Going from CsSn0.28Ge0.72Br3 to CaMnGe2O6, the bandgap rises from 2.3 eV to 3.44 eV.